Nb₆C₅ is a metallic conductor, and has no band gap.

Niobium metal (Nb) has no band gap: it is a metal.

$E_g$(Lu₃NbO₇) = 3.8 eV.

Consider Ba0.4Sr0.6Nb2O6, which has a band gap of approximately 3.35 eV.